Table 8. Band gap of some solids
Material	Eg (eV)
CaTa2O6	4.0
Dy2O3	5.0
BaZn(SeO3)2	3.8
KClO4	6.0
Cs2WO1.3Cl4.7	1.35
BaZr0.999Bi0.001O3	4.9
Y3Al5O12	6.5
LiNb0.75Ta0.25O3	4.1
Mn4Ta2O9	3.5
Sn3O4	2.9